Laboratory data

[measured] SrPrCoO4 (I4/mmm, 298 K): unit cell = a = 3.782 Å, c = 12.343 Å
[measured] NaP (P212121): unit cell = a = 5.643 Å, b = 6.038 Å, c = 10.142 Å, 21.60 Å³ per atom
[measured] SrMg2Sb2 (P-3m1): unit cell = a = 4.7 Å, c = 7.83 Å, 29.96 Å³ per atom
[measured] Pr(GaRh)2 (P4/nmm, powder): unit cell = a = 4.334 Å, c = 9.598 Å
[measured] PrH2 (Fm-3m): unit cell = a = 5.518 Å
[measured] K4Sb2N3O9F7 (Pbcn): unit cell = a = 8.613 Å, b = 8.996 Å, c = 19.929 Å, 15.44 Å³ per atom
[measured] LaRu2Si2 (I4/mmm): unit cell = a = 4.22 Å, c = 9.951 Å
[measured] CoCuO2 (R-3m): unit cell = a = 2.849 Å, c = 17.154 Å, 10.05 Å³ per atom
[measured] MoTe2 (P21/m, powder, monoclinic 1T', 300 K): unit cell = a = 6.335 Å, b = 3.471 Å, c = 13.853 Å
[measured] GaH3NF3 (Aem2): unit cell = a = 5.446 Å, b = 5.446 Å, c = 9.866 Å, 9.14 Å³ per atom
[measured] BH4C3N2Cl3 (P-1, 173 K): unit cell = 13.41 Å³ per atom
[measured] Cr2GaC (P63/mmc, film): unit cell = a = 2.9 Å, c = 12.62 Å
[measured] Ba2MnMoO6 (Fm-3m, powder, 1.5 K): unit cell = a = 8.163 Å
[measured] RbZn2P2HO8 (P-1, 298 K): unit cell = 14.92 Å³ per atom
[measured] YCuSb2 (P4/nmm, polycrystal): unit cell = a = 4.258 Å, c = 9.893 Å
[measured] VFeMoO7 (P-1, 153 K): unit cell = 14.30 Å³ per atom
[measured] Cs2HgF4 (I4/mmm): unit cell = a = 4.625 Å
[measured] CrN (Fm-3m, powder): unit cell = a = 4.135 Å
[measured] Fe3BO6 (Pnma): unit cell = a = 10.05 Å, b = 8.55 Å, c = 4.47 Å, 9.60 Å³ per atom
[measured] NaUB6HO15 (Cc, 273 K): unit cell = 11.84 Å³ per atom
[measured] TmBO3 (P63/mcm): unit cell = a = 6.54 Å, c = 8.81 Å, 10.88 Å³ per atom
[measured] Cs2UCl4O2 (C2/m): unit cell = 29.24 Å³ per atom
[measured] LaAlO3 (R-3c): unit cell = a = 5.386 Å, c = 13.191 Å, 11.05 Å³ per atom
[measured] Pb0.9925Cr0.0075Se (Fm-3m): unit cell = a = 6.118 Å